UPdIn has a band gap of 0 eV. It is a metal.

Ce₂PdIn₈ has no band gap: it is a metal.